| Compound | Eg (eV) |
|---|---|
| SrFe4As12 | 0 |
| RuAsS | 1.2 |
| CuPbAsS3 | 1.33 |
| CoAs2 | 0.35 |
| KHgAs | 0.14 |
| FeAsSe | 0.6 |
| ZnGeAs2 | 1.15 |
| NdZnAsO | 1.9 |
| NbAs | 0 |
| ScAs | 0 |